| Material | $E_g$ (eV) |
|---|---|
| Cu2MnSnSe4 | 0.88 |
| LaRhSn | 0 |
| Cs2Sn2S6 | 2.44 |
| SnTe | 0.18 |
| CsSnBr2.01Cl0.99 | 2.1 |
| SrLa4Ti4O15 | 3.82 |